Table 4. Forbidden gap of some solids
Material	Eg (eV)
indium(III) fluoride (InF₃)	8.2
PrSF	2.6
YLF (LiYF₄)	10.3
lanthanum trifluoride (LaF₃)	9.7
EuFBiS₂	0
argentic fluoride	2.2
SrCuSF	3.1
zinc(II) fluoride	7.0
BaSF	2.7
calcium fluoride	12.0